| Compound | Band gap (eV) |
|---|---|
| In2FeS4 | 1.38 |
| EuIr4In2Ge4 | 0.26 |
| AgIn5Te8 (alloy) | 0.99 |
| NaInSnS4 | 2.4 |
| CdGaInS4 | 2.58 |
| Cs2In2Cl6 | 3.0 |
| Ca2InSbO6 | 4.5 |
| indium(III) antimonide (InSb) | 0.17 |
| InPb | 0 |
| Na2In2GeS6 | 3.17 |